formula	value (experimental) [eV/atom]
Cu (Fm-3m): Heat of solution of Pt in solid fcc Cu in the dilute limit, per Pt atom, relative to the pure metals (negative is exothermic); the slope of the measured heat of formation at the lowest Pt content available	-0.532